Cadmium(II) oxide (E_g = 0.84 eV) is a semiconductor. Going from K2Cd3Te4 to Li2CdGeSe4, the band gap rises from 2.26 eV to 2.5 eV. The conduction band of K6CdTe4 lies approximately 2.51 eV above its valence band.